Another example is Li₂CdGeSe₄, with a band gap of around 2.5 eV. Mn0.5Cd0.5S has a 2.24 eV band gap. Consider Li₂CdSnSe₄, which has a band gap of approximately 2.2 eV. The band gap in CdSiAs₂ amounts to around 1.55 eV. The band gap in MnCdTe₂ amounts to 2.1 eV. Take the band gap of CdSe0.4Te0.6 to be 1.4 eV.